The bandgap is 5.96 eV for Gd3Ga3Al2O12, 1.62 eV for Cu3GdS3, 0.2 eV for RuSi0.5Ge0.5 and 0 eV for Pr2Rh3Ge5.